Table 1. Band gap of some solids
Material	E_g (eV)
RuPAs	0.8
CeNiAsO	0
CaAs3	0.17
Ba2As2Se5	1.45
In0.91Ga0.09As	0.47
As	0.3
K2SnAs2S6	1.89
FeAs2	0.2
Mn2As4H32S16N8	2.31
NdOs4As12	0